Table 2. Gap of some solids
Material	$E_g$ (eV)
ZnYb2S4	2.5
NaSn0.5Fe0.5S2	1.5
Cu3BiS3	1.2
Ba3FeS4Cl	1.65
PtS	0.64
KSb5S8	1.82